Band gap
- Zn0.95Mg0.05O: 3.26 eV
- zinc indium selenide: 1.82 eV
- Cd0.9Zn0.1Te: 1.57 eV
- Li2ZnSnSe4: 2.0 eV
- SrZnSnSe4: 2.14 eV
- trizinc diphosphide (Zn3P2): 1.5 eV
- Ni0.5Zn0.5Fe2O4: 2.02 eV
- Sr2ZnGe2O7: 4.31 eV
- Ti0.75Zr0.25: 0 eV
- PtZr: 0 eV